Band gap
- Hf₃Co(CuS₄)₂: 0.22 eV
- CuIn₅Se₈: 1.32 eV
- Cu₂S (chalcocite): 1.2 eV
- CuNbN₂: 1.3 eV